The bandgap of LaCuSb2 is 0 eV, as it is metallic. Another example is Sr0.93La0.07TiO3, with a bandgap of 3.15 eV.